The band gap is 3.3 eV for BaBi4Ti4O15 and 0.24 eV for Mg3Sb1.1Bi0.9.